Table 6. Band-gap energy of some solids
Material	Eg (eV)
TaAl	0
BTa₂	0
RbWTaO₆	3.8
TaSe₂	0